Reported measurements

composition, source, band gap [eV]
"CsSbS6 (P21/c, experimental gap quoted from McCarthy and Kanatzidis)", measured, 2.25
"MoO3 (Pnma, nanostructure, alpha (orthorhombic layered), UV-vis absorption)", measured, 3.28
"GaAs0.9703N0.0297 (F-43m, film, absorption edge measured at 25-297 K, 0 K)", measured, 1.15
"Hg0.83Cd0.17Te (F-43m, far-infrared magneto-transmission, 1.8 K)", measured, 0.004
"Ag0.5Ga0.5Ge0.5Se2 (I-42d, optical absorption)", measured, 1.85
"Sb1.97Cr0.03Te3 (R-3m, scanning tunnelling spectroscopy of bulk band edges away from dopants, 4.8 K)", measured, 0.17
"WSe2 (P63/mmc, monolayer, scanning tunnelling spectroscopy, 78 K)", measured, 2.2
"Ce2TeO2 (I4/mmm, powder, diffuse reflectance)", measured, 2.1